Bandgap
- Tl2GeS3: 2.3 eV
- Tl2In2SeS3: 2.19 eV
- thallium(I) bromide: 2.68 eV
- PtTl2: 0 eV